NdCuO2 exhibits a band gap of 3.14 eV.

The valence and conduction bands of calcium niobium oxynitride are separated by approximately 2.0 eV.

The band gap of NbReSi is 0 eV, as it is metallic.

For NbSiAs, the band gap is zero.

The band gap in strontium iron niobate amounts to 2.06 eV.

The band gap in Ba0.5Sr0.5Nb2O6 amounts to approximately 3.4 eV.

Niobium dioxyfluoride is a wide-gap material whose band gap is around 3.2 eV.

Niobia is a wide-gap material. Its band gap is about 3.4 eV.

What is the band gap of Nb5Se4? It has none, as it is a metal.

The band gap of niobium (Nb) is 0 eV, as it is metallic.